Some typical values of the band-gap energy are 3.3 eV for Ba₂ZrTiO₆ and 1.6 eV for KBiFe₂O₅.